Pb₁₉As₂₆S₅₈ is known to have a gap of 1.59 eV.

CsPb2Cl3.57Br1.43 is a wide-gap material with a gap of approximately 4.1 eV.

E_g(PbTe0.5Se0.35S0.15) = 0.33 eV.

For PbTb₂Te₄, the gap is 0.49 eV.

Na₈Pb₂(Ge₂S₆)₂ is characterized by a gap of 2.43 eV.

PbFe0.5Nb0.5O3 is a semiconductor with a gap of approximately 2.67 eV.